Zn0.11Cd0.89Se is characterized by a bandgap of 1.82 eV.

Another example is ZnSiAs2, with a bandgap of about 1.7 eV.

How wide is the bandgap in Zn3As2? It's about 0.93 eV.

NaLiZnS2 has a 3.41 eV bandgap.